Experimental results

Measurements on C2H8CdI2N4S2 (P21/c, ultraviolet cut-off of the transmission spectrum) yield an optical gap of 3.83 eV. Measurements on Mo0.91W0.09Te2 (P63/mmc, nanostructure, 2 layers, room-temperature reflection contrast) yield an optical gap of 1.07 eV.